Experiments find that PbI2 (P-3m1, powder) has a unit cell of a = 4.561 Å, c = 6.985 Å.
Experiments find that Ti2Cu (I4/mmm) has a unit cell of a = 2.943 Å, c = 10.784 Å.
Experiment gives Dy4Ni10.80In20.20 (C2/m) a unit cell of a = 22.522 Å, b = 4.306 Å, c = 16.597 Å.
Experiments find that CaPHO4 (P1) has a unit cell of 11.05 Å³ per atom.
Experiments find that Sn0.95Al0.05O2 (P42/mnm, nanostructure) has a unit cell of a = 4.731 Å, c = 3.18 Å.
Experiment gives NaYO2 (C2/c) a unit cell of 13.62 Å³ per atom.
Experiments find that Cs3Na(MoO4)2 (P-3m1, powder, 295 K) has a unit cell of a = 6.344 Å, c = 8.219 Å.
Experiments find that H7C5N3 (Pbca, 296 K) has a unit cell of a = 7.145 Å, b = 12.803 Å, c = 11.445 Å, 8.72 Å³ per atom.
Experiment gives Sr2CuBrO2 (R-3m) a unit cell of a = 4.024 Å, c = 28.511 Å, 22.21 Å³ per atom.
Experiments find that Ni0.3Cu0.7Fe2O4 (Fd-3m) has a unit cell of a = 8.38 Å.
Experiment gives LaMnO3 (Pnma) a unit cell of a = 5.748 Å, b = 7.692 Å, c = 5.535 Å, 12.24 Å³ per atom.
Experiment gives Li3Ni2SbO6 (C2/m, powder) a unit cell of a = 5.183 Å, b = 8.968 Å, c = 5.158 Å.
Experiment gives N2H14PbC4I6 (P21/c, 293 K) a unit cell of 17.88 Å³ per atom.
Experiments find that In1.8Sn0.2O3 (Ia-3, doped, In2O3-type solid solution) has a unit cell of a = 10.13 Å.
Experiments find that Ga4SnSe7 (Pc, 293 K) has a unit cell of a = 7.577 Å, b = 6.666 Å, c = 13.023 Å.
Experiments find that CoH8C4O7 (P-1, 167 K) has a unit cell of 9.49 Å³ per atom.
Experiment gives Tm2Be2SiO7 (P-421m, powder, 295 K) a unit cell of c = 4.728 Å.
Experiments find that K2Sn2O3 (R-3m) has a unit cell of a = 6.001 Å, c = 14.327 Å, 21.28 Å³ per atom.
Experiment gives C2H3 (P-1, 118 K) a unit cell of 8.10 Å³ per atom.
Experiment gives Li3LaAs2 (P-3m1) a unit cell of c = 7.108 Å.
Experiments find that C5H6O3N3Cl (P21/c, 299 K) has a unit cell of 10.85 Å³ per atom.
Experiment gives N2H8PO3F (Pna21, 307 K) a unit cell of a = 7.941 Å, b = 11.339 Å, c = 6.033 Å, 9.05 Å³ per atom.
Experiment gives YS (Fm-3m) a unit cell of a = 5.466 Å.
Experiment gives H4C6Br2NF (P21/c, 200 K) a unit cell of 13.66 Å³ per atom.